Zr2Fe is a metal (Eg = 0 eV).

Li2ZrTeO6 is a wide-gap material with a band gap of 4.06 eV.

BaHf0.54Zr0.46S3 exhibits a band gap of around 1.94 eV.

Zr0.25Nb0.75 is metallic, so its band gap is 0 eV.

KZrCuSe3 (Eg = 0.9 eV) is a semiconductor.

The band gap of ZrAl is 0 eV, as it is metallic.